Gap
- BaHgSe2: 1.56 eV
- BaSiN2: 4.1 eV